What is the band gap of SrNi₂Ge₂? It has none, as it is a metal. For ErNi0.96Sb, Eg = 0.1 eV. NbNi₂Sn is a metal, with no band gap. CeNiIn₄ is metallic, so its band gap is 0 eV. NiSc₂ is a metal (Eg = 0 eV). CeNi has a band gap of 0 eV. It is a metal. What is the band gap of Bi₃Ni? It has none, as it is a metal. For Ni(HO)₂, Eg = 3.5 eV. Ba₂NiWO₆ is a wide-gap material. Its band gap is 3.2 eV. The band gap of CeNi₂Sn₂ is 0 eV, as it is metallic.